Measured properties

compound & method & direction of the moments \\
\hline
TbPtIn (P-62m, with the moments shared among three such axes, at 2 K, by angle-dependent magnetisation, on a single crystal) & experiment & along [120] and its equivalents in the basal plane \\
La4Ni3O8 (I4/mmm, at 1.8 K, by neutron diffraction, on a single crystal) & experiment & along c \\
Sr3Fe2O5Cl2 (I4/mmm, down to 17 K, by neutron diffraction, on a powder) & experiment & in the basal plane \\
MnAs (P63/mmc) & experiment & in the basal plane \\
CeCoGe3 (I4mm, of the Ce moments, at 2 K, by neutron diffraction, on a single crystal, for Ce) & experiment & along c \\